For CaBi2Nb2O9, Eg = 3.46 eV. The band gap in Pb0.4Ca0.3Sr0.3MoO4 amounts to 3.4 eV. Cu2OSeO3 (Eg = 2.5 eV) is a semiconductor. Take the band gap of Zn2InGaO5 to be about 3.23 eV. BiOBr is characterized by a band gap of about 2.75 eV. The accepted value for the band gap of LiMgVO4 is 3.43 eV. CoTeO4 is a semiconductor with a band gap of 2.42 eV. Eg(PrScO3) = 4.74 eV. TlMo6O17 is a metal (Eg = 0 eV). With a band gap of approximately 2.21 eV, GdFeO3 is a semiconductor.